Reported measurements

By experiment, one obtains for NiO (R-3m, film, optical transmission) a band gap of 3.69 eV. Measurements on NiBr2 (R-3m, photoconductivity, 100 K) yield a band gap of 3.5 eV. By experiment, one obtains for GaTe0.5Se0.5 (C2/m, monoclinic, photoluminescence) a band gap of 1.8 eV. By experiment, one obtains for LaCuOS (P4/nmm) a band gap of 3.1 eV. Measurements on BaZrS3 (Pnma, powder, distorted perovskite, diffuse reflectance and transmittance) yield a band gap of 1.83 eV. Measurements on Cu1.92Zn0.98Ge0.18Si0.85Se4 (Pmn21, diffuse reflectance, 295 K) yield a band gap of 1.95 eV. By experiment, one obtains for Ce0.8Sm0.2O1.9 (Fm-3m, doped, fluorite, UV-Vis transmittance) a band gap of 3.15 eV. By experiment, one obtains for WS2 (P63/mmc, monolayer, two-photon absorption) a band gap of 2.73 eV. By experiment, one obtains for W0.996Co0.004O3 (P21/c, film, photocurrent (IPCE) onset) a band gap of 2.7 eV. By experiment, one obtains for InSe (R3m, layered, scanning tunnelling spectroscopy) a band gap of 1.3 eV. By experiment, one obtains for CuIn5S8 (Fd-3m, optical absorption) a band gap of 1.3 eV. By experiment, one obtains for AgSbO3 (R-3, ceramic, ilmenite, spectroscopic ellipsometry, 300 K) a band gap of 2.5 eV. Measurements on BiOCl (P4/nmm, nanostructure, tetragonal BiOCl (matlockite type), UV-Vis diffuse reflectance) yield a band gap of 3.43 eV. By experiment, one obtains for TiSe2 (P-3m1, monolayer, single layer, (1x1) normal phase, ARPES, 300 K) a band gap of 0.1 eV. Measurements on GeS0.07Se0.93 (Pnma, diffuse reflectance) yield a band gap of 1.23 eV. Measurements on CuFeS2 (I-42d) yield a band gap of 0.53 eV. Measurements on WS2 (P63/mmc, monolayer, scanning tunnelling spectroscopy, 77 K) yield a band gap of 2.62 eV. Measurements on NaNbO3 (Pmc21, powder, orthorhombic perovskite, UV-vis diffuse reflectance) yield a band gap of 3.52 eV. Measurements on HgBi2S4 (C2/m, powder, diffuse reflectance) yield a band gap of 1.41 eV. By experiment, one obtains for SnS2 (P-3m1, piezoreflectance, 300 K) a band gap of 2.29 eV. Measurements on Ba2DySbO6 (Fm-3m, UV-Vis reflectance) yield a band gap of 4.52 eV. By experiment, one obtains for In2S3 (I41/amd, powder, tetragonal, UV-vis diffuse reflectance) a band gap of 1.93 eV. Measurements on BiPO4 (P21/c, powder, diffuse reflectance) yield a band gap of 3.92 eV. Measurements on Th3N4 (R-3m) yield a band gap of 1.7 eV. Measurements on InGaP2 (F-43m, zincblende alloy with weak partial CuPt ordering, photoluminescence) yield a band gap of 1.96 eV. By experiment, one obtains for InSb0.152P0.848 (F-43m, optical absorption (Reihlen 1990 data, 10 K) a band gap of 1.05 eV. Measurements on Zn4In2S7 (P3m1, powder, diffuse reflectance) yield a band gap of 2.79 eV. Measurements on CuInSe2 (I-42d, chalcopyrite, spectroscopic ellipsometry, 300 K) yield a band gap of 1.04 eV. By experiment, one obtains for InN0.0113Sb0.9887 (F-43m, zinc blende alloy, infrared absorption (FTIR transmission), 300 K) a band gap of 0.09 eV. By experiment, one obtains for CsIO3 (R3m, powder) a band gap of 4.2 eV. Measurements on GaAs0.93P0.07 (F-43m, spectroscopic ellipsometry, 300 K) yield a band gap of 1.51 eV. By experiment, one obtains for ZnGeN2 (P63mc, optical transmission and photoluminescence, 295 K) a band gap of 2.99 eV.